Measurements on Mg3AlNi2 (Fd-3m) yield a unit cell of a = 11.547 Å.
By experiment, one obtains for CeVO4 (I41/amd, powder, 300 K) a unit cell of a = 7.399 Å, c = 6.496 Å.
By experiment, one obtains for H2C3Br (Pbca, 100 K) a unit cell of a = 7.647 Å, b = 15.155 Å, c = 11.591 Å, 13.99 Å³ per atom.
By experiment, one obtains for K5Te3 (I4/m) a unit cell of a = 13.861 Å, c = 6.447 Å, 38.71 Å³ per atom.
By experiment, one obtains for CsHSO4 (P21/c) a unit cell of 16.35 Å³ per atom.
Measurements on Sc3RhC4 (C2/m) yield a unit cell of 11.55 Å³ per atom.
By experiment, one obtains for GaGeTe (R-3m, powder, alpha, trigonal layered, 300 K) a unit cell of a = 4.048 Å, c = 34.734 Å.
Measurements on Cu3TeS3Cl (R3m) yield a unit cell of a = 7.35 Å, c = 10.387 Å, 20.25 Å³ per atom.
Measurements on Mg1.5Co1.5P2O8 (P21/c, monoclinic, alpha-Mg3P2O8 type solid solution) yield a unit cell of a = 5.07 Å, b = 8.291 Å, c = 8.806 Å.
Measurements on LaPd3 (Pm-3m, 295 K) yield a unit cell of a = 4.226 Å.
Measurements on DyCu3(OH)6Cl3 (P-3m1, powder, trigonal kagome layered, 4 K) yield a unit cell of a = 6.763 Å, c = 5.605 Å.
By experiment, one obtains for CaGa6Te10 (R32, powder, 295 K) a unit cell of a = 14.463 Å, c = 17.795 Å.
By experiment, one obtains for Hf0.12Zr0.88Se2 (P-3m1) a unit cell of a = 3.75 Å, c = 6.16 Å.
Measurements on H5C6NCl2O (Pnma, 173 K) yield a unit cell of a = 8.744 Å, b = 6.358 Å, c = 13.594 Å, 12.60 Å³ per atom.
Measurements on Al2.776Ni5.149Hf0.072B0.003 (Cmmm) yield a unit cell of a = 7.475 Å, b = 6.727 Å, c = 3.732 Å.
Measurements on Al2Cu (I4/mcm, powder) yield a unit cell of a = 6.06 Å, c = 4.876 Å.
Measurements on C4H12O3NCl (P1, 110 K) yield a unit cell of 9.24 Å³ per atom.
Measurements on SrC6O12N8H10 (C2/c, 296 K) yield a unit cell of 10.32 Å³ per atom.
Measurements on C4H8O5N2 (Pnma, 220 K) yield a unit cell of a = 12.763 Å, b = 6.167 Å, c = 8.881 Å, 9.20 Å³ per atom.
By experiment, one obtains for Eu2Zn2As3 (C2/m) a unit cell of a = 16.032 Å, b = 4.255 Å, c = 11.871 Å.
Measurements on Fe0.17ZrSe2 (P-3m1, doped, 1T (CdI2 type), Fe intercalated, 300 K) yield a unit cell of a = 3.766 Å, c = 6.124 Å.
Measurements on HgSe0.7S0.3 (F-43m) yield a unit cell of a = 6.012 Å.
Measurements on Cu1.97Zn0.98Ge0.09Si0.93Se4 (Pmn21, 295 K) yield a unit cell of a = 7.828 Å, b = 6.736 Å, c = 6.454 Å.
Measurements on YbCo2 (Fd-3m, polycrystal) yield a unit cell of a = 7.114 Å.